CuInS2
Forbidden gap: 1.53 eV

BaGdCuSe3
Forbidden gap: 1.96 eV

KHfCuS3
Forbidden gap: 1.7 eV

Cu3Cd2In3S8
Forbidden gap: 1.43 eV

CuScO2
Forbidden gap: 3.5 eV

CuSCN
Forbidden gap: 3.5 eV

Ca2CuO3
Forbidden gap: 1.7 eV

BaCuSeF
Forbidden gap: 3.0 eV

Cu2PbSiS4
Forbidden gap: 1.69 eV

Cu0.68Ag0.3InTe2
Forbidden gap: 0.9 eV